Reported measurements

CoPS3 (C2/m, by neutron diffraction, on a single crystal) | experimental | Néel temperature 119 K